Sr2TiO4
Energy gap: 3.52 eV

Ti2InN
Energy gap: 0 eV

TiOF2
Energy gap: 2.97 eV

CaLa2Ti3O10
Energy gap: 3.4 eV